Zn2Mo3O8 is characterized by a band gap of about 1.9 eV. Eg(BaZn2As2) = 0.23 eV. Sr2ZnCu2(SeO)2 is a semiconductor with a band gap of about 2.16 eV. LaMgZn2 is metallic, so its band gap is 0 eV. The band gap in Cu2.06Zn1.02Ge0.57Si0.41Se4 amounts to 1.54 eV. With a band gap of 3.3 eV, ZnGeN2 is a wide-gap material. The band gap of Zn0.24Ga0.76N0.76O0.24 (2.78 eV) is narrower than that of CaMg1.42Zn0.58N2 (2.8 eV). ZnSb has a 0.56 eV band gap. CsGdZnS3 (Eg = 3.7 eV) is a wide-gap material.